| Compound | Energy gap (eV) |
|---|---|
| BiOBr0.625I0.375 | 1.84 |
| Bi2Mo2O9 | 3.1 |